Band gap
- Rb2SnCl6: 4.42 eV
- Sn3Sb2: 0 eV
- K3Rb3Zn4Sn3Se13: 2.6 eV
- NaSn0.5Fe0.5S2: 1.5 eV
- ZnSnAs2: 0.7 eV
- Cs2SnS14: 2.44 eV